For ThTeO, Eg = 1.45 eV.

Bi2Te1.5S1.5 is a narrow-gap material. Its band gap is around 0.2 eV.